Band-gap energy
- Ru2Si3 (orthorhombic): 1.08 eV
- LuRu2: 0 eV
- ruthenium metal (Ru): 0 eV
- RuSb2Te: 1.2 eV